KZrCuS₃ is characterized by a band gap of 1.4 eV. With a band gap of approximately 3.6 eV, K₂La₂Ti₃O₁₀ is a wide-gap material. K₂CdSnS₄ ($E_g$ = 2.2 eV) is a semiconductor. KC₃ is a metal ($E_g$ = 0 eV).